MgAl2S4 has a 4.14 eV bandgap. Take the bandgap of Mg2GeSe4 to be around 2.02 eV. The bandgap of Mg2In is 0 eV, as it is metallic. The accepted value for the bandgap of Zn0.95Mg0.05O is around 3.26 eV. For Mg2Ge0.4Si0.6, the bandgap is 0.75 eV. Sr2MgSi2O7 possesses a bandgap of about 7.0 eV.